It takes approximately 5.88 eV to lift an electron across the band gap of SrSi₂O₂N₂.

SrIrO₃ has no band gap: it is a metal.

SrAl₁₂O₁₉ has a band gap of approximately 7.6 eV.

The band gap of Sr₂ZnMoO₆ (2.7 eV) is narrower than that of Sr2Ni0.2Zn0.8TeO6 (4.05 eV).

For Sr(ZnGe)₂, the band gap is zero.

SrSnO₃ has a band gap of about 4.16 eV.

SrAuSi₃ is a metallic conductor, and has no band gap.

Sr₂GeGa₂S₆O possesses a band gap of about 3.15 eV.

The band gap of SrGe₃ is 0 eV, as it is metallic.